Calcium copper oxychloride (Ca2CuO2Cl2) is known to have a band gap of around 2.04 eV.

CaFeSeO (Pnma) has a band gap of 1.83 eV.

What is the band gap of lead hexaferrite? It is about 2.3 eV.

The band gap of SnWO4 (α) is around 1.7 eV.

Bi2O2NCN exhibits a band gap of about 1.8 eV.

With a band gap of approximately 3.3 eV, Sr2ZnGe2OS6 is a wide-gap material.